Experiments find that HgTe (F-43m) has a spin orbit splitting of 0.91 eV.